{"formula": "Ru0.398Rh0.602 (P63/mmc)", "source": "experimental", "unit cell": "a = 2.712 Å, c = 4.336 Å"}
{"formula": "C9H9CuNO2S (P-1, 120 K)", "source": "experimental", "unit cell": "9.96 Å³ per atom"}
{"formula": "Ti2Pd (I4/mmm, powder)", "source": "experimental", "unit cell": "a = 3.09 Å, c = 10.054 Å"}
{"formula": "Ti5Ge3 (P63/mcm)", "source": "experimental", "unit cell": "a = 7.537 Å, c = 5.223 Å, 16.06 Å³ per atom"}
{"formula": "Eu3Ga2P4 (C2/c, 90 K)", "source": "experimental", "unit cell": "a = 13.024 Å, b = 10.117 Å, c = 6.558 Å"}
{"formula": "C14H8Hg2I4S6 (P-1, 100 K)", "source": "experimental", "unit cell": "a = 7.863 Å, b = 8.193 Å, c = 10.465 Å"}
{"formula": "H7C6NO2 (P21/c, 293 K)", "source": "experimental", "unit cell": "9.46 Å³ per atom"}
{"formula": "BaHo2ZnO5 (Pnma, powder, orthorhombic green phase (BaY2CuO5 type), (Pbnm setting)", "source": "experimental", "unit cell": "a = 7.071 Å, b = 12.342 Å, c = 5.712 Å"}
{"formula": "Ce2Ni7 (P63/mmc)", "source": "experimental", "unit cell": "a = 4.938 Å, c = 24.496 Å, 14.37 Å³ per atom"}
{"formula": "NaY(WO4)2 (I-4, 295 K)", "source": "experimental", "unit cell": "a = 5.199 Å, c = 11.272 Å"}
{"formula": "NiPbSe2O6 (Cmc21, 293 K)", "source": "experimental", "unit cell": "a = 5.471 Å, b = 9.196 Å, c = 11.444 Å, 14.40 Å³ per atom"}
{"formula": "Co0.5Fe0.5Ge (P213, film)", "source": "experimental", "unit cell": "a = 4.662 Å"}
{"formula": "C20H10N2 (P-1, 100 K)", "source": "experimental", "unit cell": "a = 3.79 Å, b = 12.861 Å, c = 13.503 Å"}
{"formula": "ReW7O24 (P4/nmm)", "source": "experimental", "unit cell": "a = 5.274 Å, c = 3.794 Å"}
{"formula": "KCu3Te2 (C2/m)", "source": "experimental", "unit cell": "23.66 Å³ per atom"}
{"formula": "LaI3 (Cmcm, powder)", "source": "experimental", "unit cell": "c = 10.04 Å"}
{"formula": "Ba3TaGa3Si2O14 (P321, 298 K)", "source": "experimental", "unit cell": "a = 8.515 Å, c = 5.192 Å, 14.17 Å³ per atom"}
{"formula": "SrGa4O7 (C2/c)", "source": "experimental", "unit cell": "14.11 Å³ per atom"}
{"formula": "Fe2.94Nd0.06O4 (Fd-3m, doped, cubic spinel, 300 K)", "source": "experimental", "unit cell": "a = 8.44 Å"}
{"formula": "ZnPH4NO4 (P63, 10 K)", "source": "experimental", "unit cell": "a = 10.702 Å, c = 8.703 Å, 9.81 Å³ per atom"}
{"formula": "Sr10Al2ClF25 (Fd-3m)", "source": "experimental", "unit cell": "a = 16.421 Å, 14.57 Å³ per atom"}
{"formula": "CaSO4 (P6222)", "source": "experimental", "unit cell": "a = 6.969 Å, c = 6.3 Å, 14.72 Å³ per atom"}
{"formula": "CaSiN2 (Pbca, 150 K)", "source": "experimental", "unit cell": "a = 5.123 Å, b = 10.207 Å, c = 14.823 Å"}
{"formula": "Er2CuGe4O12 (P-1)", "source": "experimental", "unit cell": "13.07 Å³ per atom"}
{"formula": "SmMgPb (I4/mmm, powder, 295 K)", "source": "experimental", "unit cell": "a = 4.471 Å, c = 16.156 Å"}
{"formula": "La2AlNi9 (P6/mmm)", "source": "experimental", "unit cell": "a = 5.04 Å, c = 4.02 Å"}
{"formula": "Na2ZnAlF7 (Imma)", "source": "experimental", "unit cell": "b = 10.092 Å"}
{"formula": "CaTiO3 (Pnma, polycrystal, 295 K)", "source": "experimental", "unit cell": "c = 5.387 Å"}
{"formula": "Eu2ZnP2 (Cmc21)", "source": "experimental", "unit cell": "c = 7.301 Å"}
{"formula": "MoSSe (P63/mmc)", "source": "experimental", "unit cell": "a = 3.221 Å"}
{"formula": "LiMg6FeO8 (Fm-3m)", "source": "experimental", "unit cell": "a = 4.204 Å"}
{"formula": "Mg2ZnNiO4 (Fm-3m)", "source": "experimental", "unit cell": "a = 4.22 Å"}